Cs3Ru2Cl9 (P63/mmc) by measurement -> unit cell a = 7.221 Å, c = 17.556 Å, 28.31 Å³ per atom
Ni0.632V0.368 (Fm-3m) by measurement -> unit cell a = 3.609 Å
ErAl7.6Fe4.4 (I4/mmm) by measurement -> unit cell a = 8.64 Å, c = 5.016 Å
La1.2Sr0.5Ba0.3InO4.1 (Pbca, K2NiF4-type layered perovskite, orthorhombic, 298 K) by measurement -> unit cell b = 5.907 Å, c = 5.855 Å
C13H5F4 (P-1, 120 K) by measurement -> unit cell 10.84 Å³ per atom
P2PtC36Cl2F30 (P-1) by measurement -> unit cell 14.05 Å³ per atom
Mn4Nb2O9 (P-3c1, powder, 295 K) by measurement -> unit cell a = 5.327 Å, c = 14.308 Å
Li3SmBi2 (P-3m1, 200 K) by measurement -> unit cell a = 4.64 Å